{"formula": "AgErMo2O8 (I-4)", "source": "experimental", "unit cell": "a = 5.205 Å, c = 11.418 Å"}
{"formula": "C7H2N3S2 (P-1, 173 K)", "source": "experimental", "unit cell": "13.82 Å³ per atom"}
{"formula": "C14H10 (P21/c, 295 K)", "source": "experimental", "unit cell": "a = 9.488 Å, b = 6.025 Å, c = 8.564 Å"}
{"formula": "Cd1.01Ag2.99 (Fm-3m, 303 K)", "source": "experimental", "unit cell": "a = 4.14 Å"}
{"formula": "MgH2 (P42/mnm, powder, 300 K)", "source": "experimental", "unit cell": "a = 4.518 Å, c = 3.023 Å"}
{"formula": "BaAg2GeSe4 (I222)", "source": "experimental", "unit cell": "a = 7.058 Å, b = 7.263 Å, c = 8.253 Å"}
{"formula": "K2PtCl6 (Fm-3m, 120 K)", "source": "experimental", "unit cell": "a = 9.686 Å, 25.24 Å³ per atom"}
{"formula": "CsLiMo3O10 (Pnma, 296 K)", "source": "experimental", "unit cell": "a = 8.652 Å, b = 7.569 Å, c = 13.895 Å, 15.17 Å³ per atom"}
{"formula": "Cr3Te4 (C2/m, powder, monoclinic)", "source": "experimental", "unit cell": "a = 14.02 Å, b = 3.94 Å, c = 6.87 Å"}
{"formula": "Rb2NaMoF6 (Fm-3m)", "source": "experimental", "unit cell": "a = 8.632 Å, 16.08 Å³ per atom"}
{"formula": "CdH4C4O6 (P21/c, 291 K)", "source": "experimental", "unit cell": "10.07 Å³ per atom"}
{"formula": "H16PbC5Br4N2 (P21/c, 293 K)", "source": "experimental", "unit cell": "12.67 Å³ per atom"}
{"formula": "Fe3Se4 (C2/m)", "source": "experimental", "unit cell": "b = 3.53 Å"}
{"formula": "CdH5C2SN3O5 (P-1, 291 K)", "source": "experimental", "unit cell": "11.24 Å³ per atom"}
{"formula": "Ba2AgSi3 (Fddd)", "source": "experimental", "unit cell": "a = 8.613 Å, b = 14.927 Å, c = 19.639 Å"}
{"formula": "PtO2 (P63mc, powder)", "source": "experimental", "unit cell": "a = 3.1 Å, c = 8.32 Å"}